Table 7. Band gap of some solids
Material	$E_g$ (eV)
SrCdSnSe₄	1.54
SrPd₂As₂	0
SrLa₄Ti₄O₁₅	3.82
SrPb₃	0
Cu₂SrSiS₄	3.04
Sr₂FeGe₂S₆O	2.24